The band gap is 0 eV for La(CoB)2, 4.46 eV for Ga4B2O9, 0 eV for scandium diboride (ScB2), 0 eV for Li2Pd3B, 0 eV for B4Ir4Tm, 1.0 eV for strontium hexaboride, 8.23 eV for CsBe2BO3F2, 4.55 eV for Bi(BO2)3, 6.26 eV for RbZn2BO3Cl2 and 0 eV for dimanganese boride.